PuO2 (Fm-3m, polycrystal) | experimental | Poisson's ratio 0.32
AlRu (Pm-3m, polycrystal) | experimental | Poisson's ratio 0.28
LaHo2NbO7 (Cmcm, 96.8% dense) | experimental | Poisson's ratio 0.26